The conduction band of silver tetraiodobismuthate (AgBiI4) lies around 1.72 eV above its valence band. For cesium iodide, $E_g$ = 6.2 eV. Potassium iodide's band gap is around 6.2 eV. The accepted value for the band gap of cesium antimony iodide (Cs3Sb2I9) is approximately 2.04 eV.